YMo6Se8
Forbidden gap: 0 eV

CdMo6S8
Forbidden gap: 0 eV

OsMo
Forbidden gap: 0 eV

Zn2PN3
Forbidden gap: 3.7 eV

C24H56BiI9N4
Forbidden gap: 1.58 eV

VN0.80
Forbidden gap: 0 eV

Cd2NF
Forbidden gap: 2.48 eV

SmHfO2N
Forbidden gap: 2.85 eV

LaN5Si3
Forbidden gap: 4.5 eV

CaSnN2
Forbidden gap: 2.3 eV